Sr5Nb4O15 has a wider forbidden gap (4.04 eV) than SrCdSiS4 (3.61 eV).

SrHfO3 is an insulator with a forbidden gap of 6.1 eV.

SrLa4Ti4O15 is a wide-gap material with a forbidden gap of 3.82 eV.

For SrNbO2N, E_g = 1.8 eV.

E_g(SrS) = 4.1 eV.

SrPt2As2 is metallic, so its forbidden gap is 0 eV.

It takes 3.61 eV to lift an electron across the forbidden gap of Sr18Ge9O5S31.

Another example is Sr2Sb2O7, with a forbidden gap of approximately 4.0 eV.

With a forbidden gap of around 2.7 eV, Sr2ZnMoO6 is a semiconductor.